Bandgap
- MoC: 0 eV
- C26H16: 1.4 eV
- C18H10Cl2O2S2: 2.08 eV
- KC8: 0 eV
- WC: 0 eV
- C4H4N6O5: 2.45 eV
- MnCN2: 3.4 eV
- Ca2NiOsO6: 0.33 eV
- Ca2Si5N8: 4.96 eV
- CaTiO3: 3.5 eV